For Nb₃Cl₈, $E_g$ = 1.12 eV. CsNdNb₂O₇ is characterized by an energy gap of about 3.64 eV. The energy gap of Nb₃Be₂ is 0 eV, as it is metallic. The conduction band of LiNb0.3Ta0.7O3 lies about 4.09 eV above its valence band.